For Bi4O7, E_g = 1.82 eV. Be0.6Zn0.4O is an insulator with a gap of 5.01 eV.